LaRh3B is metallic, so its energy gap is 0 eV.

LaCo2P2 is a metal (Eg = 0 eV).